Energy gap
- K3Sm(AsS4)2: 2.2 eV
- SmPt3Si: 0 eV
- Sm2O3: 5.0 eV
- CsCdSmSe3: 2.47 eV
- B4Rh4Sm: 0 eV
- KSmGeSe4: 2.2 eV